Measurements on TmNiAl4Ge2 (R-3m, polycrystal) yield a unit cell of a = 4.068 Å, c = 30.681 Å.